Na(FeSb3)4 is a metal, with no band gap.

K8Na3Tl13 has no band gap: it is a metal.

Sodium chloride (NaCl) is characterized by a band gap of 8.7 eV.

Another example is Na2GeSe3, with a band gap of 2.6 eV.

The band gap in NaSbSe2 amounts to 1.3 eV.

How wide is the band gap in sodium thiophosphate? It's about 4.05 eV.

NaBa4Ge3S10Cl is known to have a band gap of around 3.49 eV.

With a band gap of approximately 2.9 eV, Na2ZnSe2 is a semiconductor.

NaHfCuSe3 and NaK3Sn3Se8 have band gaps of 1.3 and 2.2 eV, respectively.